Table 8. Bandgap of some solids
Material	Eg (eV)
LuRh₅	0
Ca₃Ge₁₃Rh₄	0
Sc₆RhTe₂	0
LaRh₃B	0